CsTi0.5W1.5O6 exhibits a band gap of around 3.5 eV. The band gap of W3Os is 0 eV, as it is metallic. Bi4MoWO12 has a band gap of around 2.59 eV. C2ReW is a metallic conductor, and has no band gap. La3WO6Cl3 (E_g = 3.84 eV) is a wide-gap material. IrW3 is metallic, so its band gap is 0 eV. Li2WO4 is known to have a band gap of approximately 4.1 eV. It takes around 4.3 eV to lift an electron across the band gap of K3WO3F3. The band gap in Ba2CaWO6 amounts to approximately 3.6 eV. It takes about 1.35 eV to lift an electron across the band gap of WS2.